Forbidden gap
- VRu: 0 eV
- PRuTi: 0 eV
- BiRu: 0 eV
- ruthenium tetraphosphide: 0.38 eV
- LaRu₂Si₂: 0 eV
- AlRu: 0 eV
- ruthenium ditelluride: 0.25 eV
- Si₄P₄Ru: 1.9 eV
- B₂Ru₃Th: 0 eV
- URuSn: 0 eV